VH0.5 has no band gap: it is a metal.

Ca₅Bi₂(NH)₂ has a band gap of 0.94 eV.

For H₂, $E_g$ = 15.0 eV.

The band gap of naphthalene (C₁₀H₈) is 5.0 eV.